What is the gap of EuAuIn? It has none, as it is a metal.

Au₂Pb is a metal (Eg = 0 eV).

Yb₃In₃Ge₂Au has no gap: it is a metal.

What is the gap of Ce₃Sb₄Au₃? It is 0.07 eV.

UAuCu₄ has a gap of 0 eV. It is a metal.

The gap of AuIn is 0 eV, as it is metallic.

CeAuAl₃ has a gap of 0 eV. It is a metal.

UAu₂In is a metallic conductor, and has no gap.

USnAu is a metallic conductor, and has no gap.

RbAu(IO₃)₄ is a semiconductor with a gap of about 2.5 eV.